| Material | $E_g$ (eV) |
|---|---|
| Ti4Ir2O | 0 |
| AgAlO2 | 2.95 |